Table 1. Bandgap of some solids
Material	$E_g$ (eV)
ScTlS2	1.51
Tl2SiS3	2.6
UTl3	0
TlDyP2Se6	2.03